TaSSe is a metallic conductor, and has no band gap. LiNb0.94Ta0.06O3 is a wide-gap material whose band gap is 3.87 eV.